The conduction band of Cu3SbSe3 lies 0.95 eV above its valence band. U3Cu3Sn4 is a metal, with no forbidden gap.